Zr2Fe (I4/mcm, polycrystal, 1073 K): Solubility limit of Mn in Zr2Fe at 1073 K, with Mn replacing Fe, as a percentage of all atoms (how far the Zr2Fe homogeneity range extends into the Fe-Mn-Zr system) | lab-measured | value 6 at.% Mn